Band gap
- BaBi4Ti4O15: 3.3 eV
- SrSi2O2N2: 5.88 eV
- Ti0.997V0.003O2: 3.16 eV
- Fe(IO3)3: 2.1 eV
- YZnAsO: 1.9 eV
- Gd4O4Se3: 1.46 eV